Values from experiment

## SrCd2H16Cl6O8 (P-1)
Experimental results
unit cell: 12.14 Å³ per atom

## Mn0.97W0.03CoGe (P63/mmc, 295 K)
Experimental results
unit cell: a = 4.071 Å, c = 5.284 Å